| Crystal | $E_g$ (eV) |
|---|---|
| Pb3Nb4O13 | 2.95 |
| NbCu3Se4 | 2.14 |
| Sr2FeNbO6 | 2.06 |
| Nb3S4 | 0 |